| Compound | E_g (eV) |
|---|---|
| La4Ge3S6O6 | 3.67 |
| La3Ru8B6 | 0 |
| LaPtSi | 0 |
| LaBrC | 0 |
| La4Bi3 | 0 |
| LaPb3 | 0 |